The energy gap is 2.52 eV for Hg4BiS2Cl5 and 2.88 eV for CsPbBrCl2.